| Compound | Eg (eV) |
|---|---|
| V3Au | 0 |
| YGeAu | 0 |